Laboratory data

Researchers measured K2U2O7 (P21) and found that its unit cell is 15.93 Å³ per atom.
When Li3AsO4 (Pmn21, powder) is measured, the unit cell is c = 4.955 Å.
When V2O3 (Ia-3, powder, cubic bixbyite, 4 K) is measured, the unit cell is a = 9.382 Å.
When C5H4IN2O2Rh (P21/c, 180 K) is measured, the unit cell is a = 10.36 Å, b = 7.06 Å, c = 14.55 Å.